SnSe0.67S0.3I0.03 exhibits a band gap of 0.97 eV. The band gap of ScPd2Sn is 0 eV, as it is metallic. The band gap in K2Sn2S5 amounts to about 2.36 eV. YbCdSn is a metal, with no band gap. CoSn is a metal (E_g = 0 eV). SnMo6S8 is metallic, so its band gap is 0 eV.